Band gap
- Y0.667Cu3Ti4O12: 1.8 eV
- CuCd2InSe4: 1.05 eV
- Cu3Cd2In3S8: 1.43 eV
- CsCuTeS3: 2.15 eV
- copper metaborate (CuB2O4): 4.0 eV
- CuIn5S8: 1.3 eV
- Cu2PbGeS4: 1.55 eV
- Cu2.05Mn0.98Sn0.99Se4: 1.21 eV
- dysprosium: 0 eV
- dysprosium oxide chloride (DyOCl): 5.72 eV